With a bandgap of around 3.29 eV, HoCrO3 is a wide-gap material.

Cr23C6 has no bandgap: it is a metal.

Sb1.97Cr0.03Te3 is characterized by a bandgap of 0.17 eV.

CrO3 has a bandgap of about 2.0 eV.

CrAg(PS3)2's bandgap is 1.32 eV.

The conduction band of CrBr3 lies approximately 1.48 eV above its valence band.